Reported measurements

formula & method & hole mobility [cm²/(V s)] \\
\hline
In4Te3 (Pnnm, 2e+14 carriers per cm³, Hall, 295 K) & experiment & 336 \\
CuGaTe2 (I-42d, 1e+18 carriers per cm³, 300 K) & experiment & 112 \\
CoSb3 (Im-3, 99.9% dense, 1e+19 carriers per cm³, Hall, 295 K) & experiment & 1432 \\
GaS (P63/mmc, 295 K) & experiment & 80 \\
Bi0.3Sb1.7Te3 (R-3m, 99.75% dense, 1.4e+19 carriers per cm³, Hall, 295 K) & experiment & 323 \\
Hf3Fe(CuS4)2 (Fd-3m, 2.3e+16 carriers per cm³, Hall, 298 K) & experiment & 6.5 \\
Ca(ZnSb)2 (P-3m1, polycrystal, 3.1e+19 carriers per cm³, Hall, 300 K) & experiment & 83 \\
Al2Fe2.8Mn0.2Si3 (P-1, 99% dense, 2.6e+20 carriers per cm³, Hall, 295 K) & experiment & 31 \\
CuBiSeO (P4/nmm, polycrystal, 1.1e+18 carriers per cm³, Hall, 295 K) & experiment & 22 \\
AgInTe2 (I-42d, polycrystal, 96% dense, 5.2e+16 carriers per cm³, Hall, 295 K) & experiment & 5.83 \\